Band gap
- In0.82Ga0.18As: 0.54 eV
- CePd2Ga: 0 eV
- Ga4SnSe7: 2.55 eV
- silver gallium ditelluride (AgGaTe2): 1.32 eV